Band gap
- SbI₃(S₈)₃: 2.52 eV
- Ca₅Sb₂(NH)₂: 1.88 eV
- Ag₃SbS₃: 1.8 eV
- AgPbSbS₃: 1.5 eV
- Cs₄CuSb₂Cl₁₂: 1.0 eV
- Ti₃Sb: 0 eV
- UPdSb: 0 eV
- SbTeI: 1.28 eV
- Ba₂FeSbS₅: 0.95 eV
- ErNi0.96Sb: 0.1 eV